Values from experiment

| formula | value [1e-2 K/kbar], experimental |
|---|---|
| MgNi3C (Pm-3m): Slope of the superconducting transition temperature with hydrostatic pressure, dTc/dP, between 0 and about 17 kbar (positive: Tc rises under compression), for a sample with ambient Tc of 6.9 K | 1.55 |